Laboratory data

Q: What unit cell has been measured for CsGdZnSe3 (Cmcm, 153 K)?
A: b = 15.77 Å.

Q: What unit cell has been measured for Hg3S2F2 (I213)?
A: a = 8.14 Å.

Task: give the experimental result for CeAsRh (Pnma).
Answer: unit cell a = 7.54 Å, b = 4.31 Å, c = 7.37 Å, 19.9 Å³ per atom

Q: What unit cell has been measured for KYbMo2O8 (Pbcn, 273 K)?
A: a = 5.04 Å, b = 18.3 Å, c = 7.87 Å, 15.1 Å³ per atom.

Q: What unit cell has been measured for C8H6Cl2HgN4 (P-1, 150 K)?
A: 12.1 Å³ per atom.

Task: give the experimental result for BaAg2Sn2 (I4/mmm).
Answer: unit cell a = 4.81 Å, c = 11.35 Å

Q: What unit cell has been measured for ErMnO3 (P63cm, powder, hexagonal ferroelectric, 300 K)?
A: c = 11.42 Å.

Q: What unit cell has been measured for Sr2Cu(BO3)2 (Pnma)?
A: c = 13.5 Å.

Q: What unit cell has been measured for Nb2O5 (C2/c)?
A: 11.9 Å³ per atom.

Q: What unit cell has been measured for La0.70Y1.30Ni6.46Mn0.32Al0.23 (P63/mmc, hexagonal Ce2Ni7-type)?
A: a = 5.03 Å, c = 24.41 Å.

Task: give the experimental result for H18PtC6N2Cl4 (P21/c, 293 K).
Answer: unit cell 10.7 Å³ per atom

Q: What unit cell has been measured for EuAg4Sb2 (R-3m)?
A: c = 24.69 Å.

Q: What unit cell has been measured for CeBS3 (Pna21, 298 K)?
A: a = 7.61 Å, b = 6.02 Å, c = 8.93 Å, 20.4 Å³ per atom.

Q: What unit cell has been measured for Mg3(PO4)2 (P21/c)?
A: a = 5.07 Å.

Q: What unit cell has been measured for NiAsS (P213)?
A: a = 5.69 Å, 15.3 Å³ per atom.

Q: What unit cell has been measured for YAgTe2 (P-421m, powder, low-temperature tetragonal)?
A: a = 7.15 Å, c = 4.59 Å.